Bi2Te1.6S1.4 possesses a bandgap of around 0.2 eV. Pb₄(BO₃)₂SO₄ is characterized by a bandgap of approximately 3.65 eV. ScCuS₂ is a semiconductor. Its bandgap is 2.05 eV. For Y₄Si₃S₁₂, $E_g$ = 2.5 eV. How wide is the bandgap in CrSBr? It's approximately 1.5 eV. Ce₃Cl(SiS₄)₂ is characterized by a bandgap of 2.77 eV.